Cu₂OSeO₃ is a semiconductor with a band gap of around 2.5 eV. Manganese chromite ($E_g$ = 2.5 eV) is a semiconductor. Consider barium orthoplumbate, which has a band gap of 1.7 eV. The band gap of SrGeO₃ (Pm-3m) (2.7 eV) is narrower than that of neodymium gallate (NdGaO₃) (3.8 eV). Copper(II) metaborate is a wide-gap material. Its band gap is about 4.0 eV. CsH₃(SeO₃)₂ is a wide-gap material whose band gap is approximately 4.77 eV. Ba₂WO₅ ($E_g$ = 3.9 eV) is a wide-gap material. Another example is bismuthyl iodide (BiOI), with a band gap of about 1.79 eV. The conduction band of Bi₂Fe₄O₉ lies 2.1 eV above its valence band.